Beryllium aluminum silicate (Be3Al2Si6O18) is an insulator with a band gap of approximately 8.9 eV. The band gap in Ge0.8Si0.2 amounts to about 0.86 eV. The band gap is 3.18 eV in AgYSiS4, against 2.2 eV in cadmium silicon phosphide. Er2Fe3Si5 is a metal, with no band gap. Sr3SiO is a semiconductor. Its band gap is approximately 0.84 eV. TbCo9Si4 is a metallic conductor, and has no band gap. The band gap of BaSiN2 is about 4.1 eV. Niobium disilicide is a metal, with no band gap. It takes 0.75 eV to lift an electron across the band gap of Mg2Ge0.4Si0.6.